For Na₂CaV₄O₁₂, the band gap is approximately 2.92 eV.

The conduction band of Ti0.995V0.005O2 lies 3.21 eV above its valence band.

Another example is Ca₃WO₆, with a band gap of around 3.6 eV.

The conduction band of Sb₄Cl₂O₅ lies 3.4 eV above its valence band.

Li₂SrTa₂O₇ is a wide-gap material. Its band gap is 3.9 eV.

Y₄S₃(Si₂O₇) is a wide-gap material with a band gap of 3.6 eV.

SrGe₂O₃S₂ exhibits a band gap of 3.73 eV.

Bi₂OS₂ is known to have a band gap of around 0.99 eV.

The band gap of NaCu₂O₂ is 2.25 eV.

YZnAsO is a semiconductor. Its band gap is approximately 1.9 eV.